| Compound | Band gap (eV) |
|---|---|
| SnS | 1.08 |
| La₃AsS₅Br₂ | 2.83 |